Table 8. Band gap of some solids
Material	Eg (eV)
As0.41P0.59	0.19
BaMn2As2	0.86
YZnAsO	1.9
CuPbAsS3	1.33
Th3As4	0.43
As4S4	2.5